The valence and conduction bands of Al23O27N5 are separated by 6.2 eV.

Magnesium titanium trioxide (MgTiO3) is a wide-gap material. Its forbidden gap is 3.7 eV.

Lanthanum(III) oxide (E_g = 6.0 eV) is an insulator.

For calcium titanium oxide (CaTiO3), the forbidden gap is 3.5 eV.

The forbidden gap in Ni0.5Zn0.5Fe2O4 amounts to about 2.02 eV.

Another example is ScV0.3P0.7O4, with a forbidden gap of about 3.94 eV.

Consider BaGeOS2, which has a forbidden gap of about 4.43 eV.

For BaAlBO3F2, E_g = 7.52 eV.

Rubidium lanthanum tantalate has a 3.88 eV forbidden gap.

NpBe13 is a metal (E_g = 0 eV).